Measurements on CaTiO3 (Pnma, by solid-state NMR, on a powder, for Ca) yield an NMR shielding span of 53 ppm.